Laboratory data

formula & method & band gap [eV] \\
\hline
GaSb (F-43m) & experiment & 0.67 \\